Experimental results

Researchers measured Rb2SiF6 (Fm-3m, powder) and found that its highest zone-centre phonon is 732 cm⁻¹.